Iron hemiboride (Fe2B) is metallic, so its forbidden gap is 0 eV. BaZr0.92Fe0.08O3 possesses a forbidden gap of 3.2 eV. Another example is Hf3Fe(CuS4)2, with a forbidden gap of 0.22 eV. EuCu3Fe4O12 (E_g = 0.12 eV) is a narrow-gap material.